What is the gap of La2O3? It is approximately 6.0 eV.

LaRh2 is a metal (Eg = 0 eV).

The gap is 5.3 eV in La2O2SO4, against 2.3 eV in La3GaS5O.

For LaORuP, the gap is zero.

LaPt3P is a metal (Eg = 0 eV).